The forbidden gap of YMg2Cu9 is 0 eV, as it is metallic. The forbidden gap of YNi4B is 0 eV, as it is metallic.